Table 1. Band gap of some solids
Material	Eg (eV)
BaAlBO3F2	7.52
Sr2Co(BO3)2	3.5
Mn5SiB2	0
holmium nickel borocarbide	0
tantalum diboride	0
GdRh3B	0
Bi4B2O9	3.02
Zn2BHO4	5.33
Sr3B6Rh8	0
KSr4B3O9	3.91